LuVO4's band gap is 3.8 eV.

BaTi2O5 is a wide-gap material. Its band gap is about 3.4 eV.

The band gap in Er2Ti2S2O5 amounts to approximately 1.94 eV.

How wide is the band gap in Bi4BrI3O4? It's about 1.78 eV.

Take the band gap of Gd3Al5O12 to be approximately 5.87 eV.

Take the band gap of Si6O3H6 to be 2.6 eV.

Ba2YTaO6 is a wide-gap material with a band gap of 4.6 eV.

Eg(Co2GeO4) = 3.16 eV.

The band gap in Hg2Ta2O7 amounts to 1.8 eV.

The conduction band of PbO2 lies around 1.7 eV above its valence band.